Y₃Co has no band gap: it is a metal. The band gap of PtCoO₂ is 0 eV, as it is metallic.